[lab-measured] Sc (P63/mmc): Frequency of the Raman-active E2g (zone-centre transverse optical) phonon of hcp Sc at a pressure of 18.8 GPa, approximate; it rises under compression from 139 cm-1 at ambient pressure: value = 150 cm-1
[lab-measured] SiB3 (Imma): Downshift of the upper Raman band of B-B stretching between icosahedra (1075 to 1068 cm-1) when Ge replaces 19.4% of the Si atoms (not B) in β-SiB3; positive is a lower wavenumber: value = 7 cm-1
[lab-measured] Cd(GaO2)2 (Fd-3m, powder, 295 K): Photon energy of the photoluminescence excitation maximum of the host's self-activated emission with 20% of the Cd in CdGa2O4 replaced by Zn, up from 30,581 cm-1 without Zn (an excitation peak that follows the gap, not an absorption edge): value = 31646 cm-1
[lab-measured] NiO (Fm-3m, film, 66 nm, 15 K): In-plane polarized zone-centre TO phonon (the strong, upper component of the magnetically split pair) of NiO at +0.48% biaxial (001) strain (positive is tensile), at about 15 K; softened from 404.5 cm-1 in a relaxed film: value = 380.9 cm-1
[lab-measured] PbBrF (P4/nmm): Room-temperature frequency of the fluorine-only B1g Raman mode of PbFBr with nominally 50% of Br replaced by I; it is lower than the 221 cm-1 of pure PbFBr: value = 216.5 cm-1
[lab-measured] YVO4 (I41/amd): Approximate wavenumber of the O-D stretching mode of deuterium impurity in YVO4, bound to oxygen as OD- (not D replacing O); the isotopic replica of the O-H band at 3307 cm-1: value = 2455 cm-1
[lab-measured] CaF2 (Fm-3m): Wavenumber of the infrared-active local vibrational mode of an isolated H- ion replacing F- in CaF2 (dilute limit, concentration not stated). It is the position of the new absorption line, not a shift: value = 965 cm-1
[lab-measured] Kr (P63/mmc, 295 K): Frequency of the Raman-active E2g phonon of hcp krypton compressed to about 20 GPa at room temperature, where the mode first appears (applied pressure, not uniaxial stress); it rises with compression, to 145 cm-1 at 75 GPa: value = 90 cm-1
[lab-measured] ZnTe (F-43m): Approximate splitting of the Be-Te transverse optical Raman doublet in Zn0.89Be0.11Te at ambient pressure: the stronger upper mode (Zn-like surroundings) minus the weaker lower mode (Be-like surroundings): value = 20 cm-1